Table 1. Band gap of some solids
Material	E_g (eV)
Ag2BaSnS4	1.88
AgAlGeSe4	2.02
Ag0.65Bi0.45I2	1.5
AgAlSe2	2.55
BiAgOS	1.5
AgTe4Au	0